Reported measurements

- Zr2SnC (P63/mmc, powder): unit cell (lab-measured) a = 3.358 Å
- BrNO3 (P212121, 190 K): unit cell (lab-measured) a = 4.032 Å, b = 6.849 Å, c = 12.014 Å
- Mn2NiO4 (Fd-3m): unit cell (lab-measured) a = 8.45 Å, 10.77 Å³ per atom
- ZnO (P63mc): unit cell (lab-measured) a = 3.242 Å, c = 5.188 Å, 11.80 Å³ per atom
- EuAl20V2 (Fd-3m): unit cell (lab-measured) a = 14.581 Å, 16.85 Å³ per atom
- HoB2 (P6/mmm, polycrystal): unit cell (lab-measured) a = 3.283 Å, c = 3.815 Å
- AgPb2Br5 (C2/c): unit cell (lab-measured) a = 16.697 Å, b = 7.053 Å, c = 7.982 Å
- SrRu0.6Mn0.4O3 (I4/mcm, 290 K): unit cell (lab-measured) a = 5.471 Å, c = 7.947 Å
- NpFe2 (Fd-3m, powder): unit cell (lab-measured) a = 7.144 Å
- GdCuSeO (P4/nmm): unit cell (lab-measured) c = 8.707 Å
- LuTaO4 (P2/c, ceramic, M'-type fergusonite, P2/a, P2/a setting): unit cell (lab-measured) a = 5.237 Å, b = 5.424 Å, c = 5.058 Å
- Ag2N11H3 (P21/c, 220 K): unit cell (lab-measured) 12.06 Å³ per atom
- K0.5Na0.5NbO3 (Amm2, ceramic, orthorhombic perovskite, 300 K): unit cell (lab-measured) a = 3.945 Å, b = 5.641 Å, c = 5.674 Å
- EuFe0.5Ru1.5As2 (I4/mmm): unit cell (lab-measured) a = 4.122 Å, c = 11.003 Å
- FeN (P63/mmc): unit cell (lab-measured) a = 2.757 Å, c = 4.428 Å, 7.29 Å³ per atom
- CsCdCl3 (P63/mmc, 6-layer polytype): unit cell (lab-measured) a = 7.418 Å, c = 18.39 Å
- Tb3Co3Ga (Cmcm): unit cell (lab-measured) a = 4.109 Å, b = 10.07 Å, c = 13.07 Å
- C32H30O8S2 (P-1, 100 K): unit cell (lab-measured) a = 5.055 Å, b = 10.551 Å, c = 13.479 Å
- MnSb2H8S4N4 (C2/c, 293 K): unit cell (lab-measured) 13.35 Å³ per atom
- RbAlF4 (P4/mmm): unit cell (lab-measured) a = 3.659 Å, c = 6.306 Å, 14.07 Å³ per atom
- SrZn2As2O8 (P21/c): unit cell (lab-measured) 14.89 Å³ per atom
- La0.25Y0.75FeO3 (Pnma): unit cell (lab-measured) a = 5.572 Å, b = 7.665 Å, c = 5.344 Å
- La1.6Ca0.4Sn2O7 (Fd-3m): unit cell (lab-measured) a = 10.677 Å
- TaPtSi (Pnma, powder): unit cell (lab-measured) a = 6.399 Å, b = 3.815 Å, c = 7.367 Å